Reported measurements

composition, source, unit cell
"Ni0.4Co1.6B (I4/mcm, nanostructure, 293 K)", experimental, "a = 5.011 Å, c = 4.209 Å"
"O3N6H8 (P21/c, 173 K)", experimental, 9.18 Å³ per atom
"Zr2Ru3Si4 (C2/c, ceramic, monoclinic Hf2Ru3Si4-type)", experimental, "a = 18.98 Å, b = 5.348 Å, c = 13.28 Å"
GdRuAsO (P4/nmm), experimental, a = 4.039 Å
CoB2W2 (Immm), experimental, "a = 3.177 Å, b = 4.564 Å, c = 7.075 Å, 10.26 Å³ per atom"
"Li3NbO4 (C2/m, 300 K)", experimental, 9.48 Å³ per atom
"Ba0.9K0.1Fe2As2 (Fmmm, orthorhombic, 10 K)", experimental, "a = 5.601 Å, b = 5.562 Å, c = 13.014 Å"
"Ca6Cu2Sn7 (C2/m, 293 K)", experimental, 26.78 Å³ per atom
"C8H6F3N5O2 (P-1, 298 K)", experimental, 11.22 Å³ per atom
CHNS (P-1), experimental, 13.68 Å³ per atom
CoNiH24S2O20 (C2/c), experimental, 8.99 Å³ per atom
"H3C4NO3 (P21/c, 150 K)", experimental, 9.94 Å³ per atom
GdCdPd (P-62m), experimental, "a = 7.582 Å, c = 3.918 Å, 21.67 Å³ per atom"
"C11H9O3 (C2, 110 K)", experimental, 9.53 Å³ per atom
"SmMn6Sn6 (Immm, powder)", experimental, "a = 9.065 Å, b = 28.958 Å, c = 5.587 Å"
FeTi2S4 (C2/m), experimental, c = 5.926 Å
SmAsS (Pnma), experimental, "a = 17.113 Å, b = 3.854 Å, c = 3.906 Å"
CaSO4 (Cmcm), experimental, "a = 6.992 Å, b = 6.24 Å, c = 6.999 Å, 12.72 Å³ per atom"
"Ba2ZnBi2 (Ibam, 200 K)", experimental, "a = 7.28 Å, b = 14.325 Å, c = 7.089 Å, 36.96 Å³ per atom"
"Sr(FeSb3)4 (Im-3, powder)", experimental, a = 9.177 Å
TiGaCo2 (Fm-3m), experimental, "a = 5.848 Å, 12.50 Å³ per atom"
"LaMnO3 (Pnma, powder, 295 K)", experimental, b = 7.693 Å
Li2AlAg (F-43m), experimental, "a = 6.35 Å, 16.00 Å³ per atom"
"NpB8O17 (Cc, 100 K)", experimental, 11.37 Å³ per atom
PbS0.059Se0.937 (Fm-3m), experimental, a = 6.127 Å
In0.936Pd2.94Cu0.124 (I4/mmm), experimental, "a = 4.115 Å, c = 7.306 Å"
LiAl0.6Zn0.4 (Fd-3m), experimental, a = 6.299 Å
W (Im-3m), experimental, "a = 3.155 Å, 15.70 Å³ per atom"
CaCuP (P63/mmc), experimental, a = 4.055 Å
"Bi7Te3 (R-3m, powder)", experimental, a = 4.472 Å
"H8C5N2 (P21/c, 200 K)", experimental, 9.14 Å³ per atom
"PrFeAsO (P4/nmm, powder, tetragonal ZrCuSiAs type, 300 K)", experimental, "a = 3.985 Å, c = 8.607 Å"